What is the gap of MgSnN2? It is 2.3 eV.

For SnSe2, the gap is approximately 1.0 eV.